The energy gap is 0 eV for Co₃Si, 0 eV for TaGeSi, 1.54 eV for iron thiosilicate, 1.78 eV for Cu1.95Zn1.00Ge0.37Si0.64Se4, 2.58 eV for Ba₃SiSe₅ and 0 eV for HfSiS.